Values from experiment

formula, source, Debye temperature [K]
"TiSe2 (P-3m1, ceramic, hexagonal layered, charge density wave state, calorimetric)", experimental, 209
V (Im-3m), experimental, 380
"BN (F-43m, calorimetric)", experimental, 1860
"Y3Rh (Pnma, polycrystal, calorimetric)", experimental, 186
"SnTePbSe (Fm-3m, elastic)", experimental, 180
"CaGe3 (I4/mmm, calorimetric)", experimental, 330
"Be (P63/mmc, calorimetric)", experimental, 1480
"H2 (P63/mmc, polycrystal, elastic)", experimental, 113
"Ta0.5V0.5 (Im-3m, calorimetric)", experimental, 273
"MoTe1.6Se0.4 (P21/m, calorimetric)", experimental, 180
"UMn2Ge2 (I4/mmm, calorimetric)", experimental, 353
"CeMo2Si2C (P4/mmm, ceramic, CeCr2Si2C-type tetragonal, calorimetric)", experimental, 417
"FeSe (P4/nmm, roughly, from the speeds of sound, on a single crystal)", experimental, 200
"BaSbPt (P-6m2, calorimetric)", experimental, 186
"Pb0.7Sn0.3Se0.7Te0.3 (Fm-3m, elastic)", experimental, 187.9
"La2PdGe6 (Cmce, polycrystal, calorimetric)", experimental, 343